IrAsSb
Band-gap energy: 0.4 eV

zinc silicon arsenide (ZnSiAs2)
Band-gap energy: 1.7 eV

Ba122 (BaFe2As2)
Band-gap energy: 0 eV

KSnAsS5
Band-gap energy: 2.11 eV

iron arsenide
Band-gap energy: 0 eV

cadmium tin arsenide (CdSnAs2)
Band-gap energy: 0.26 eV

CeRh2As2
Band-gap energy: 0 eV

In3As1.989P1.011
Band-gap energy: 0.7 eV

Ba2As2S4.8Se0.2
Band-gap energy: 1.92 eV

AgCdAsS3
Band-gap energy: 2.2 eV